The accepted value for the forbidden gap of Sr2ZnCu2(SeO)2 is 2.16 eV. For LaNiO3, the forbidden gap is zero. NaYbO2 is a wide-gap material with a forbidden gap of around 4.5 eV. It takes 4.0 eV to lift an electron across the forbidden gap of tantalum pentoxide.